VMoO₅ is a semiconductor. Its band gap is around 1.6 eV. Ba₂Mg(BO₂)₆ is characterized by a band gap of about 6.97 eV.